| Crystal | Band gap (eV) |
|---|---|
| LiNbO₃ | 4.0 |
| GdFeO₃ | 2.21 |